Band gap
- LaFe0.5Mo0.5O3: 2.03 eV
- La3Ga5.5Nb0.5O14: 3.95 eV
- LaN₅Si₃: 4.5 eV
- LaCl₃: 7.0 eV
- LaH₃: 1.87 eV
- La₂C₂I₂: 0 eV
- LaOs₂: 0 eV
- LaRhO₃: 1.6 eV
- Ir₃La: 0 eV
- LaS0.513Se0.487F: 2.35 eV